(Al0.17Ga0.83)2O3
Bandgap: 4.98 eV

iron orthotitanate
Bandgap: 2.12 eV

Pr3WO6Cl3
Bandgap: 3.34 eV

YVO3
Bandgap: 1.7 eV

GeO2 (rutile)
Bandgap: 4.68 eV

tantalum dioxide fluoride (TaO2F)
Bandgap: 4.1 eV

KTaO3 (perovskite)
Bandgap: 3.57 eV

BiCuOS0.5Se0.5
Bandgap: 0.89 eV

trinickel tellurate (Ni3TeO6)
Bandgap: 2.6 eV

silver bismuthate
Bandgap: 0.87 eV